Reported measurements

| formula | value [cm-1/GPa], measured |
|---|---|
| Al2O3 (R-3c, powder): Pressure slope dω/dP of the Eg Raman mode at 378 cm-1; positive means the frequency rises with pressure | 1.335 |
| Cd(GaS2)2 (I-4): Zero-pressure slope dω/dP of the E Raman mode at 135.1 cm-1 under hydrostatic pressure (positive: frequency rises on compression) | 0.2 |
| LuCrO3 (Pnma, polycrystal): pressure coefficient of the Ag(1) Cr-O antistretching Raman mode | 4.2 |
| GeV4S8 (F-43m, cubic lacunar spinel, 300 K): fastest-shifting E Raman mode, region below about 12 GPa | 7.1 |
| GeO2 (P3221, powder): Pressure slope of the frequency of the 327 cm-1 Raman mode of quartz-type GeO2 (positive = stiffens under compression) | 1.9 |
| Al2O3 (R-3c, powder, corundum): A1g at 645.2 cm-1 | 3.481 |
| ZnCr2Se4 (Fd-3m, cubic normal spinel, 300 K): T1u infrared mode (2), second-highest TO mode | 3.28 |
| MoSe2 (P63/mmc, 2H): A1g | 2.9 |
| Ga2S3 (Cc, powder): Zero-pressure slope with hydrostatic pressure of the A'(10) Raman mode at 331 cm-1 (linear term of a quadratic fit; positive means it stiffens on compression) | 5.4 |
| Mg0.2Zn0.8O (P63mc, wurtzite): LO mode pressure coefficient | 4.9 |
| C2H6O6 (P21/c, powder): Pressure slope dν/dP of the infrared coupled carboxyl CO2 and water deformation mode at 725 cm-1 in α-oxalic acid dihydrate, from ambient pressure to 2 GPa (phase I); positive means stiffening under compression | 6.05 |
| V4GaS8 (F-43m, 295 K): Shift of the 330 cm-1 E Raman mode of cubic GaV4S8 per GPa of hydrostatic pressure (not uniaxial stress); positive means it stiffens on compression | 4.1 |
| ZnCr2Se4 (Fd-3m, 295 K): pressure coefficient of the highest infrared-active TO phonon | 3.68 |
| Sb2S3 (Pnma, powder, orthorhombic Pnma, 300 K): B1g(4), linear coefficient at ambient pressure | 3.7 |
| La2(WO4)3 (C2/c, powder, alpha, modulated scheelite-type, 300 K): Ag stretching mode at 805 cm-1 | 3.5 |
| C2H6O6 (P21/c, powder): Pressure slope dν/dP of the Raman carboxyl CO2 stretching mode at 1493 cm-1 in α-oxalic acid dihydrate, from ambient pressure to 2 GPa (phase I); positive means stiffening under compression | 15.03 |